E_g(LaOMnAs) = 1.07 eV.

With a forbidden gap of approximately 1.38 eV, Pb14As6S23 is a semiconductor.

The forbidden gap of Rb7NbAs4 is 1.8 eV.

SrPd2As2 has a forbidden gap of 0 eV. It is a metal.

The forbidden gap of indium(III) arsenide (0.36 eV) is narrower than that of NaAsSe2 (1.87 eV).

LiAsSe2 and AsI3(S8)3 have forbidden gaps of 1.06 and 2.31 eV, respectively.

Zinc silicon arsenide (ZnSiAs2) is characterized by a forbidden gap of 1.7 eV.

Consider germanium arsenide, which has a forbidden gap of 0.8 eV.